Values from experiment

## AlPt (P213): Solid solubility of Ir in low-temperature (FeSi-type) AlPt: the greatest Ir content, in at.% of all atoms, to which the phase extends with Ir replacing Pt at roughly constant Al content (phase equilibria studied at 810 to 1100 degC)
Lab-measured results
value: 10 at.% Ir